The bandgap is 2.48 eV for NaInS0.5Se1.5, 0 eV for Co3Sn2S2, 2.88 eV for Y3GaS6, 1.64 eV for Mo6S3Br6, 2.58 eV for Er2S3, 1.59 eV for Pb19As26S58, 0 eV for HfSiS, 2.5 eV for Ag2ZnGeS4, 3.15 eV for Sr2GeGa2S6O and 1.71 eV for KEuGeS4.